Band gap
- Rb2Ba(MoO4)2: 4.4 eV
- Dy2Mo2O7: 0.17 eV